Laboratory data

Experiment gives Zn10FeB8Rh18 (P4/mbm) a unit cell of a = 17.702 Å, c = 2.864 Å, 12.13 Å³ per atom.

Experiment gives Ba3NaEu3Si6O20 (Ama2, 293 K) a unit cell of a = 14.777 Å, b = 23.926 Å, c = 5.553 Å, 14.87 Å³ per atom.

Experiment gives UAlCo (P-62m) a unit cell of a = 6.686 Å, c = 3.966 Å.

Experiment gives CdGeAs2 (I-42d) a unit cell of a = 5.946 Å, c = 11.213 Å.

Experiments find that SrAlF5 (P21/c, 295 K) has a unit cell of 12.76 Å³ per atom.

Experiments find that GeIr (Pnma, powder, 295 K) has a unit cell of a = 5.6 Å, b = 3.494 Å, c = 6.287 Å.

Experiment gives AlAsO4 (P42/mnm) a unit cell of a = 4.359 Å, c = 2.815 Å.

Experiments find that UN2 (Fm-3m) has a unit cell of a = 5.31 Å, 12.48 Å³ per atom.

Experiment gives Y2Ni7 (R-3m, powder, rhombohedral 3R, Gd2Co7-type) a unit cell of a = 4.947 Å, c = 36.26 Å.

Experiment gives AgHgSeCl (P21/c) a unit cell of a = 4.662 Å, b = 6.877 Å, c = 12.975 Å.

Experiments find that Fe0.33VSe2 (P-3m1, powder, 1T, Fe randomly on octahedral interlayer sites) has a unit cell of a = 3.365 Å, c = 6.056 Å.

Experiments find that Sm2BiO2 (I4/mmm, powder) has a unit cell of c = 13.51 Å.

Experiments find that PdMnSb (F-43m) has a unit cell of a = 6.285 Å.

Experiments find that KAlH4 (Pnma, powder, orthorhombic, Pnma setting) has a unit cell of a = 8.848 Å, b = 5.814 Å, c = 7.345 Å.

Experiment gives NiTe (P63/mmc) a unit cell of a = 3.98 Å, c = 5.38 Å, 18.45 Å³ per atom.

Experiment gives K2Ag4S3 (C2/m) a unit cell of 22.82 Å³ per atom.

Experiments find that CaMn2As2 (P-3m1) has a unit cell of a = 4.239 Å, c = 7.027 Å.

Experiment gives RbFeF4 (Pbcm) a unit cell of a = 6.279 Å, b = 7.632 Å, c = 7.665 Å, 15.30 Å³ per atom.

Experiments find that C8H8Cl2CuNO2 (P-1, 296 K) has a unit cell of 11.33 Å³ per atom.

Experiments find that C4H8O5N2 (Pnma, 219 K) has a unit cell of a = 12.757 Å, b = 6.162 Å, c = 8.878 Å, 9.18 Å³ per atom.

Experiments find that CaPtF6 (R-3) has a unit cell of a = 5.24 Å, c = 14.78 Å.

Experiment gives NaTaO3 (Pm-3m) a unit cell of a = 3.931 Å, 12.15 Å³ per atom.

Experiment gives ZnC3H8N2O6 (Pna21, orthorhombic polar formate perovskite, Pna2_1 setting, 120 K) a unit cell of a = 8.671 Å, b = 7.72 Å, c = 11.487 Å.

Experiments find that C16H18MnN2O11 (C2/c, 293 K) has a unit cell of 9.27 Å³ per atom.

Experiments find that Gd1.5Ce0.5Ti2O7 (Fd-3m) has a unit cell of a = 10.231 Å.

Experiment gives BiClF8 (P-1) a unit cell of 15.43 Å³ per atom.

Experiment gives Zr6FeTe2 (P-62m, powder) a unit cell of a = 7.757 Å, c = 3.625 Å.

Experiment gives Hf2Ge (I4/mcm, polycrystal) a unit cell of a = 6.596 Å, c = 5.291 Å.

Experiment gives Cs2PuCl6 (P-3m1) a unit cell of a = 7.45 Å, c = 6.04 Å, 32.26 Å³ per atom.

Experiment gives KYbF4 (P32, 293 K) a unit cell of a = 14.026 Å, c = 10.119 Å, 15.96 Å³ per atom.

Experiments find that Fe2Cu2Ge4O13 (P21/m, 320 K) has a unit cell of 11.85 Å³ per atom.

Experiments find that Cu2.07Zn1.06Ge0.86Si0.10Se4 (I-4) has a unit cell of a = 5.606 Å, c = 11.031 Å.